Reported measurements

[measured] Sb0.85Bi0.15SI (Pnma, 300 K): unit cell = a = 8.53 Å, b = 4.11 Å, c = 10.18 Å
[measured] H5C4SN3O4 (P21/c, 150 K): unit cell = 10.3 Å³ per atom
[measured] C24H16F4I2N2 (P-1, 173 K): unit cell = a = 6.9 Å, b = 9.01 Å, c = 10.54 Å
[measured] CH7O4N7 (Pc, 293 K): unit cell = 9.6 Å³ per atom
[measured] PrFeAsO (Cmme, powder, orthorhombic Cmma, 5 K): unit cell = a = 5.64 Å, b = 5.61 Å, c = 8.6 Å
[measured] CaTcO3 (Pnma, 293 K): unit cell = a = 5.53 Å, b = 7.72 Å, c = 5.41 Å, 11.6 Å³ per atom
[measured] Zr2BIr6 (Fm-3m, powder): unit cell = a = 7.99 Å
[measured] C36H22Br2IN10 (P-1, 100 K): unit cell = b = 13.03 Å
[measured] NiH8C2S2N4Cl2 (Cc, 100 K): unit cell = 13.4 Å³ per atom
[measured] Pb3V2O8 (C2): unit cell = a = 9.35 Å
[measured] ZnH18C6N2Cl2O2 (P21): unit cell = 10.1 Å³ per atom
[measured] Li0.85Mn0.075TaO3 (R3c, 298 K): unit cell = a = 5.17 Å, c = 13.77 Å